Experimental results

When Al0.234Ga0.766N (P63mc, at 632.8 nm, wurtzite (hexagonal), along c) is measured, the refractive index is 2.328.
When KBr (Fm-3m, at 587.6 nm, 295 K) is measured, the refractive index is 1.56.